HfS0.8Se1.2
Band gap: 1.54 eV

HfOsP
Band gap: 0 eV